V2O5 (Pmmn, powder, along c, 303 to 902 K) | measured | linear thermal expansion coefficient 35 10⁻⁶/K
Sm2O3 (Ia-3, 273 to 1223 K) | measured | linear thermal expansion coefficient 8.8 10⁻⁶/K